cesium palladium(IV) bromide
Band gap: 1.6 eV

chromium tribromide
Band gap: 1.48 eV

mercuric bromide (HgBr2)
Band gap: 3.6 eV

CsPbBr0.9Cl2.1
Band gap: 2.72 eV

Cs2AgBr2I
Band gap: 3.53 eV

potassium bromide (KBr)
Band gap: 7.4 eV